$E_g$(Hf3Co(CuS4)2) = 0.22 eV. CsHfCuS3 and H2 have bandgaps of 1.7 and 15.0 eV, respectively. La(OH)SO4 is an insulator whose bandgap is approximately 5.18 eV. C14H14N2O2 ($E_g$ = 2.5 eV) is a semiconductor. With a bandgap of around 2.45 eV, yttrium(III) hydride is a semiconductor. U3F12(H2O) is a wide-gap material with a bandgap of 3.8 eV. What is the bandgap of AgH3C4IN? It is approximately 2.92 eV. NH4H2PO4 is an insulator whose bandgap is 6.8 eV. Cu6Si6O24H12 is known to have a bandgap of approximately 3.8 eV.